Table 4. Gap of some solids
Material	$E_g$ (eV)
Bi0.6Sb1.4Te3	0.18
Ti3Sb	0